Take the band gap of NaNO₂ to be 3.14 eV.

Y₂O₂Bi has a band gap of 0 eV. It is a metal.

Ba₃In₂Ag₂Se₂O₅ is characterized by a band gap of around 1.44 eV.

PdCrO₂ is a metal, with no band gap.

La₃InO has no band gap: it is a metal.

The conduction band of LiIn(IO₃)₄ lies 4.27 eV above its valence band.